Band-gap energy
- SmSF: 2.53 eV
- Cu2ZnSn0.5Si0.5S4: 1.7 eV
- IrSn2: 0 eV
- Sn4Se3S: 0.94 eV
- YbNiSn: 0 eV
- Ca2Sn: 0.9 eV
- Rb2SnBr5.5I0.5: 2.29 eV
- Li2BaSnS4: 3.07 eV
- La2SnSe5: 1.65 eV
- Ag2BaSnSe4: 1.42 eV